Reported measurements

formula, source, optical gap [eV]
"Cs2NaBiCl6 (Fm-3m, powder, diffuse reflectance)", measured, 3.1
"C16H8Br2N2O2 (P21/c, film, UV-vis absorption edge)", measured, 1.7
"Sr2MgSi2O7 (P-421m, powder, host exciton peak in synchrotron VUV excitation spectrum, 10 K)", measured, 7.29
"WS2 (P63/mmc, nanostructure, 1 layer, photoluminescence, 5 K)", measured, 2.09
"WSeS (P3m1, film, 1 layer, photoluminescence, 0 K)", measured, 1.9
"Rb2TeI6 (P4/mnc, optical)", measured, 1.43
"Cd0.994Bi0.006O (Fm-3m, film, optical absorption)", measured, 2.29
"MoSe2 (P63/mmc, monolayer, single-layer, photoluminescence, 300 K)", measured, 1.54
"Cs2LiVO4 (Cmc21, at an unstated temperature, by diffuse reflectance, on a polycrystalline sample)", measured, 3.7
"LiBr (Fm-3m, lowest absorption peak)", measured, 7.2
"TaCu3S4 (P-43m, at an unstated temperature, by optical absorption)", measured, 2.7
"K2Hg3(SnS4)2 (Aea2, at an unstated temperature)", measured, 2.4